C10H8 (Eg = 5.0 eV) is a wide-gap material.

What is the band gap of LaNiC2? It has none, as it is a metal.

Take the band gap of Ag2CO3 to be around 2.5 eV.

LaPt2B2C is a metal, with no band gap.

For Nb2SnC, the band gap is zero.

KC3 has no band gap: it is a metal.